CdSnSBr2's forbidden gap is about 2.72 eV.

Take the forbidden gap of Bi2Te1.6S1.4 to be around 0.2 eV.